Laboratory data

CsAg3Se2 (C2/m) | measured | unit cell 26.02 Å³ per atom
Tl2O3 (Ia-3) | measured | unit cell a = 10.536 Å, 14.62 Å³ per atom
CaCuP2O7 (P21/c) | measured | unit cell 11.77 Å³ per atom
AgC5O3NH6S4 (P21/c, 293 K) | measured | unit cell 13.14 Å³ per atom
Eu3Fe5O12 (Ia-3d) | measured | unit cell a = 12.497 Å, 12.20 Å³ per atom
Ba0.4Sr1.6SnO4 (I4/mmm, 295 K) | measured | unit cell a = 4.066 Å, c = 12.766 Å
NaMgSb (P4/nmm) | measured | unit cell c = 7.64 Å
ZrO2 (P21/c) | measured | unit cell 11.70 Å³ per atom
PrGa (Cmcm) | measured | unit cell a = 4.46 Å, b = 11.338 Å, c = 4.199 Å
BiFeO3 (R3c, powder) | measured | unit cell a = 5.578 Å, c = 13.865 Å
CsMnH4O2F4 (C2) | measured | unit cell 12.92 Å³ per atom
C10H18MnN4O10 (C2/m, 100 K) | measured | unit cell 9.31 Å³ per atom
TaSe2 (P63/mmc, powder) | measured | unit cell a = 3.437 Å, c = 12.8 Å
V0.7Nb1.3SC (P63/mmc, 293 K) | measured | unit cell a = 3.262 Å, c = 11.352 Å
AgC10N5 (P21/c, 293 K) | measured | unit cell 14.84 Å³ per atom
FeSi2 (Cmce, powder, 300 K) | measured | unit cell a = 9.877 Å, b = 7.8 Å, c = 7.832 Å
Ba2ZnB2O6 (Pca21) | measured | unit cell a = 15.068 Å, b = 8.72 Å, c = 10.128 Å, 15.12 Å³ per atom
CaTiO3 (Pnma, powder) | measured | unit cell b = 7.646 Å
LaFe4P12 (Im-3, 300 K) | measured | unit cell a = 7.834 Å
Ni2As2O7 (P1, 295 K) | measured | unit cell 11.44 Å³ per atom
GaFe3Te2 (P63/mmc) | measured | unit cell a = 4.09 Å, c = 16.07 Å
NaTmS2 (R-3m, 293 K) | measured | unit cell a = 3.916 Å, c = 19.767 Å, 21.88 Å³ per atom
VO2 (P42/mnm, film, 88 nm) | measured | unit cell c = 2.861 Å
CdH14C10N4 (P3221, 300 K) | measured | unit cell a = 8.729 Å, c = 13.617 Å, 10.33 Å³ per atom